Measured properties

- KZnF3 (Pm-3m): Approximate Zn fraction x in KCu1-xZnxF3 above which the crystal is cubic with no long-range orbital order; with more Cu than this (over about 55% of the Zn sites) it is tetragonal and orbitally ordered: value (lab-measured) 0.45 Zn fraction x in KCu1-xZnxF3